TeO₃ is a wide-gap material with a band gap of 3.25 eV.

The conduction band of BaSrTa₂(NO₂)₂ lies about 1.95 eV above its valence band.

LaBiFe₂O₆ is a semiconductor. Its band gap is 2.17 eV.

InBO₃ ($E_g$ = 5.3 eV) is an insulator.